UCo2Zn20
Bandgap: 0 eV

AlNiU
Bandgap: 0 eV